Bandgap
- Pb2VO2(SeO3)2Cl: 2.41 eV
- K2Cd(SeO3)2: 4.77 eV